For Ni4Mo, the energy gap is zero.

LaMo6Se8 has an energy gap of 0 eV. It is a metal.

AgMo6Se8 has no energy gap: it is a metal.

The accepted value for the energy gap of MoH2Te2O8 is about 3.39 eV.

E_g(VMoO5) = 1.6 eV.

Y2Mo4O15 (E_g = 3.5 eV) is a wide-gap material.

The energy gap of Na2MoO4 is approximately 4.57 eV.

E_g(Rb3Na(MoO4)2) = 4.84 eV.

The conduction band of Zn2Mo3O8 lies 1.9 eV above its valence band.

Sr2CaMoO6 is a semiconductor with an energy gap of 2.7 eV.